Band gap
- Si0.096Ge0.882Sn0.022: 0.74 eV
- Zr5Si3: 0 eV
- SiMo3: 0 eV
- CeRu2Si2: 0 eV
- YSi3Ni: 0 eV
- europium(II) orthosilicate: 2.5 eV